Band gap
- Cs₂HgGe₃S₈: 3.27 eV
- caesium tin chloride (CsSnCl₃): 2.8 eV
- Cs2SnCl4.25Br1.75: 3.77 eV
- cesium chloride: 8.3 eV